## YCo5 (P6/mmm): Fraction of the 2c cobalt sites (those in the yttrium plane) occupied by Ni in YCo4Ni, where Ni replaces 20% of the Co; above the random share of 0.20, so Ni prefers 2c to 3g
Experimental results
value: 0.29 site fraction

## YCo5 (P6/mmm): Fraction of the 2c cobalt sites (those in the yttrium plane) occupied by Ni in YCo4.5Ni0.5, where Ni replaces 10% of the Co; above the random share of 0.10, so Ni prefers 2c to 3g
Experimental results
value: 0.16 site fraction

## YCo5 (P6/mmm): Fraction of the 3g cobalt sites (those in the yttrium-free plane) occupied by Ni in YCo4Ni, where Ni replaces 20% of the Co; below the random share of 0.20, so Ni prefers 2c to 3g
Experimental results
value: 0.14 site fraction